| Crystal | Eg (eV) |
|---|---|
| Ba0.75Sr1.25ZnWO6 | 3.58 |
| Na2W4O13 | 3.1 |